Measured properties

[experimental] Ba2As2S5 (Pca21): unit cell = a = 17.34 Å, b = 9.26 Å, c = 11.95 Å, 26.6 Å³ per atom
[experimental] As2P2S7 (P21/c): unit cell = 25.0 Å³ per atom
[experimental] Te2Pt (P-3m1): unit cell = a = 4.03 Å, c = 5.22 Å, 24.4 Å³ per atom
[experimental] LiMgFeO3 (Fm-3m): unit cell = a = 4.18 Å
[experimental] Al2Ru (Fddd, powder): unit cell = a = 4.72 Å, b = 8.01 Å, c = 8.79 Å
[experimental] Ba2CdP4H6O16 (P21/c): unit cell = 11.5 Å³ per atom
[experimental] TiN (Fm-3m, film): unit cell = a = 4.25 Å
[experimental] BeI2 (Ibam): unit cell = a = 6.03 Å, b = 11.32 Å, c = 6.04 Å, 34.3 Å³ per atom
[experimental] C7H11Cl2N2 (P-1, 295 K): unit cell = 10.6 Å³ per atom
[experimental] Fe2CrAl (Fm-3m, powder): unit cell = a = 5.78 Å
[experimental] NbP2O7 (Pa-3): unit cell = a = 8.08 Å, 13.2 Å³ per atom
[experimental] ZrPtGe (Pnma, powder): unit cell = a = 6.66 Å, b = 3.98 Å, c = 7.66 Å
[experimental] Pd0.5483Au0.4517 (Fm-3m): unit cell = a = 3.97 Å
[experimental] PH3O4 (P21/c, 295 K): unit cell = 9.2 Å³ per atom
[experimental] NdSi2Rh2 (I4/mmm): unit cell = a = 4.07 Å, c = 10.11 Å, 16.7 Å³ per atom
[experimental] CaCO3 (P3221): unit cell = a = 7.12 Å, c = 25.32 Å, 12.4 Å³ per atom